ZrTiO₄
Gap: 3.65 eV

K₂Ti₆O₁₃
Gap: 3.5 eV

KLaTiO₄
Gap: 4.09 eV

CdTiO₃
Gap: 2.8 eV

Ti
Gap: 0 eV

Ba₂ZrTiO₆
Gap: 3.3 eV